The band gap is 3.3 eV for Ba2CdTeO6 and 1.5 eV for LaZnPO.